The bandgap of CdFe₂O₄ is 2.3 eV. E_g(Pb₂Ge(SeO₃)₄) = 4.1 eV. What is the bandgap of Pb₂Se₂O₇? It is 3.49 eV. Another example is RbIO₃, with a bandgap of about 4.0 eV. Consider Pr₂TeO₆, which has a bandgap of 3.7 eV. Cu₆Si₆O₁₈ exhibits a bandgap of around 3.52 eV. How wide is the bandgap in Sr2Ti0.6Mn0.4O4? It's about 1.8 eV. Li₂O is known to have a bandgap of about 8.0 eV. CsOs₂O₆ has a bandgap of 0 eV. It is a metal. For CsLiMoO₄, E_g = 4.2 eV.